What is the bandgap of PrCrO3? It is approximately 3.2 eV.

Cr3Ge has a bandgap of 0 eV. It is a metal.

The bandgap of CuCr2S4 is 0 eV, as it is metallic.

Consider Cr2O3, which has a bandgap of 3.4 eV.

CuSnCrS4 exhibits a bandgap of around 0.9 eV.

BaCrO4 is a semiconductor. Its bandgap is 2.63 eV.